Values from experiment

## Be13Eu (Fm-3c, roughly, from the low-temperature heat capacity, on a single crystal)
Experimental results
Debye temperature: 835 K